CuGa0.75In0.25Se2 is a semiconductor with a band gap of about 1.46 eV. Going from CuIn0.88Ga0.12Se2 to Rb₂TiCu₂S₄, the band gap rises from 1.02 eV to 2.19 eV. Another example is La₅Cu₆O₄S₇, with a band gap of 2.0 eV.